Band gap
- Mg0.375Mn0.625GeN2: 2.7 eV
- Cs2ZnGe3Te8: 1.07 eV